Na2Ca2(CO3)3 has a band gap of 6.05 eV. The band gap of Mo2GaC is 0 eV, as it is metallic.